The band gap of Cd0.9482Zn0.0518Te (1.54 eV) is narrower than that of Li2Cd3(SeO3)4 (4.88 eV).